Ba3Ta2Se9's bandgap is 1.6 eV.

The bandgap in CuGaSe0.75Te1.25 amounts to 1.44 eV.

The conduction band of Cd3Se3O10 lies approximately 4.39 eV above its valence band.

The conduction band of HfS1.36Se0.64 lies approximately 1.66 eV above its valence band.